Caesium bismuth telluride (CsBi4Te6) has a band gap of 0.1 eV. For Bi2Fe4O9, Eg = 2.1 eV. Holmium bismuthide is metallic, so its band gap is 0 eV. Sr3.00N0.97O0.050Bi1.060's band gap is around 0.89 eV. Eg(Bi0.3Sb1.7Te3) = 0.2 eV. How wide is the band gap in RbBiS2? It's 1.36 eV.